AgBi₃S₅ is known to have an energy gap of 0.6 eV. Ag₂Te and FeAgO₂ have energy gaps of 0.06 and 1.82 eV, respectively. AgCl is characterized by an energy gap of 3.2 eV. AgIn₅Se₈ has an energy gap of about 1.1 eV. AgIn₂ has an energy gap of 0 eV. It is a metal. How wide is the energy gap in AgLaSiS₄ (P21/c)? It's 3.33 eV. Cd₂GaAgS₄ is characterized by an energy gap of about 2.28 eV. K₂Ag₂SnS₄ is a semiconductor with an energy gap of approximately 2.66 eV. AgAs₂La is a metal ($E_g$ = 0 eV).